Laboratory data

| formula | melting point [K], measured |
|---|---|
| UCo2 (Fd-3m) | 1458 |
| ScF3 (Pm-3m) | 1822 |
| RbReO4 (I41/amd) | 871 |
| C6H4ClN3 (Fdd2) | 378 |